The conduction band of RbI lies approximately 6.1 eV above its valence band. The conduction band of SbI3 lies 2.3 eV above its valence band. The accepted value for the band gap of Pb3.0SBr1.2I2.8 is approximately 2.26 eV. With a band gap of around 2.71 eV, InI3 (P21/c) is a semiconductor. The valence and conduction bands of CsI3 are separated by 1.79 eV. (TaSe4)2I is a narrow-gap material. Its band gap is about 0.26 eV. TlPb2Br0.5I4.5 has a band gap of 2.39 eV. With a band gap of 1.02 eV, Cs2TiI6 is a semiconductor. Rb2PtI6 ($E_g$ = 1.33 eV) is a semiconductor. Cs2SnI3Br3 has a band gap of 1.43 eV.